Table 4. Forbidden gap of some solids
Material	E_g (eV)
Ni5Zr	0
BaY2NiO5	2.3
NiPSe3	1.2
Nb4NiSi	0